Lu0.5Tm0.5VO4 (E_g = 3.66 eV) is a wide-gap material.

LuRhO3 (E_g = 2.2 eV) is a semiconductor.

The band gap of Os2Lu is 0 eV, as it is metallic.

What is the band gap of LuB2C2? It has none, as it is a metal.

Lu0.5Sc0.5FeO3 is a semiconductor. Its band gap is 1.75 eV.

LuSi has a band gap of 0 eV. It is a metal.